Na2HC3N3O3 is an insulator whose band gap is about 5.06 eV.

Li3CaMnN3 has a band gap of 1.19 eV.